| Crystal | Band-gap energy (eV) |
|---|---|
| Bi4BrI3O4 | 1.78 |
| cesium hexabromopalladate(IV) | 1.6 |
| CuAlBr2Cl2 | 4.39 |
| Re6S8Br2 | 1.7 |
| sodium bromide (NaBr) | 7.5 |
| lithium bromide | 7.6 |